Measured properties

## Na4NpO5 (I4/m, powder, 300 K)
Experimental results
unit cell: a = 7.533 Å, c = 4.615 Å

## Cu7Se2Cl6O8 (P21/c)
Experimental results
unit cell: 16.59 Å³ per atom

## KBH4 (P42/nmc, powder, 10 K)
Experimental results
unit cell: a = 4.7 Å, c = 6.598 Å

## LiNbO3 (R3c, doped, ferroelectric R3c)
Experimental results
unit cell: a = 5.148 Å, c = 13.859 Å

## Dy2InGe2 (P4/mbm, 120 K)
Experimental results
unit cell: a = 7.296 Å, c = 4.169 Å

## Cs2UO2Cl4 (C2/m)
Experimental results
unit cell: a = 11.929 Å, b = 7.704 Å, c = 5.816 Å

## Cu2H3ClO3 (P21/c)
Experimental results
unit cell: 10.57 Å³ per atom

## Eu0.96Fe4Sb11.94 (Im-3)
Experimental results
unit cell: a = 9.17 Å

## Ba2ZrS4 (I4/mmm, powder)
Experimental results
unit cell: c = 16.023 Å

## V0.921W0.079O2 (P42/mnm, 295 K)
Experimental results
unit cell: a = 4.566 Å, c = 2.872 Å

## EuGa2Al2 (I4/mmm, 85 K)
Experimental results
unit cell: a = 4.334 Å, c = 10.957 Å

## Li4ZrGe2 (R-3m)
Experimental results
unit cell: a = 4.778 Å, c = 18.401 Å, 17.32 Å³ per atom

## TePb2Se (Fm-3m)
Experimental results
unit cell: a = 6.29 Å

## Ti5Si3 (P63/mcm, polycrystal, 295 K)
Experimental results
unit cell: a = 7.456 Å, c = 5.149 Å

## Ge3Os2 (Pbcn)
Experimental results
unit cell: a = 11.407 Å, b = 9.19 Å, c = 5.709 Å, 14.96 Å³ per atom

## BaTi0.96W0.04O3 (P4mm)
Experimental results
unit cell: a = 4 Å, c = 4.021 Å